With an energy gap of around 3.59 eV, Cs2SnCl2.97Br3.03 is a wide-gap material.

For potassium tetrabromopalladate, E_g = 1.82 eV.

With an energy gap of 3.14 eV, Rb2SnBr3Cl3 is a wide-gap material.

How wide is the energy gap in Bi4BrI3O4? It's 1.78 eV.

The energy gap of SBT (SrBi2Ta2O9) is about 4.0 eV.

The accepted value for the energy gap of Bi2Te2Se is approximately 0.3 eV.

Bi2Te2S is characterized by an energy gap of 0.22 eV.

Consider bismuth sulfide (Bi2S3), which has an energy gap of about 1.3 eV.

Cesium nonachlorodibismuthate (Cs3Bi2Cl9)'s energy gap is 3.28 eV.

C24H56BiI9N4 has a 1.58 eV energy gap.